CeRuSi has a band gap of 0 eV. It is a metal. BiRu is a metal, with no band gap. CaRuO3 is a metal, with no band gap. The valence and conduction bands of RuS1.95 are separated by around 1.36 eV. Li2RuO3 possesses a band gap of 0.11 eV. Cr3Ru is metallic, so its band gap is 0 eV. Ru2Sc is a metal (E_g = 0 eV). What is the band gap of RuSe2? It is 0.9 eV. For Pb2Ru2O6.5, the band gap is zero. ZrRuSi is a metallic conductor, and has no band gap.